Band gap
- CuIn₃Se₅: 1.21 eV
- Cu1.95Zn1.00Ge0.37Si0.64Se4: 1.78 eV